ZnPS3
Band-gap energy: 3.4 eV

Ba2Hf0.96Zr1.04S6
Band-gap energy: 1.92 eV

erbium(III) sulfide (Er2S3)
Band-gap energy: 2.58 eV

Rb2Au2Cd2S4
Band-gap energy: 2.81 eV

RbBiS2
Band-gap energy: 1.36 eV

Cu2SrSiS4
Band-gap energy: 3.04 eV